LaRu₃Si₂ has a forbidden gap of 0 eV. It is a metal. Pb0.67La0.22TiO3 exhibits a forbidden gap of about 3.26 eV. Eg(La₂S₃) = 2.8 eV. Take the forbidden gap of La₂TeO₆ to be around 4.3 eV. La₂CuSbS₅ has a forbidden gap of approximately 2.06 eV. Kr is known to have a forbidden gap of approximately 11.61 eV. KCu₄S₃ is a metallic conductor, and has no forbidden gap. KBiP₂S₆ has a 2.3 eV forbidden gap. KCl (Eg = 8.5 eV) is an insulator. K₂TiCu₂S₄ exhibits a forbidden gap of about 2.04 eV.